BaGa4Se7 (Pc, at 1970 nm, greatest principal value, 298 K) by measurement -> refractive index 2.5244
SiPbO3 (P2/c, at 589 nm, least principal value) by measurement -> refractive index 1.947
CsCoCl3 (P63/mmc, at 589 nm, along c) by measurement -> refractive index 1.772
Ag2SO4 (Fddd, powder, at 589 nm, middle principal value) by measurement -> refractive index 1.775
Li2H2SO5 (P21, at 589 nm, greatest principal value) by measurement -> refractive index 1.488
Na3AlF6 (P21/c, at 589 nm, least principal value) by measurement -> refractive index 1.338
PbSeO3 (P21/m) by measurement -> refractive index 2.12
Al0.452Ga0.548As (F-43m, at 1550 nm, zinc blende, 293 K) by measurement -> refractive index 3.15
Tl3AsS4 (Pnma, at 10600 nm, middle principal value) by measurement -> refractive index 2.541
NaCu2H3(SO5)2 (C2/m, at 589 nm, least principal value) by measurement -> refractive index 1.649
Sr0.191Ca0.809SiO3 (C2/c, at 589 nm, least principal value) by measurement -> refractive index 1.608
Hg2Cl2 (I4/mmm, at 10600 nm, in the basal plane) by measurement -> refractive index 1.9
Al0.452Ga0.548As (F-43m, at 1300 nm, zinc blende, 293 K) by measurement -> refractive index 3.177
KH2AsO4 (I-42d, powder, at 589 nm, in the basal plane) by measurement -> refractive index 1.562
Cs2CoCl4 (Pnma, powder, at 589 nm, middle principal value) by measurement -> refractive index 1.585
MgAl2O4 (Fd-3m, powder, at 589 nm) by measurement -> refractive index 1.718